Ca5Bi2(NH)2
Gap: 0.94 eV

C6H6
Gap: 8.0 eV

C14H8S2
Gap: 3.25 eV

YH3
Gap: 2.45 eV

Cu2PHO5
Gap: 3.2 eV

KH3(SeO3)2
Gap: 4.88 eV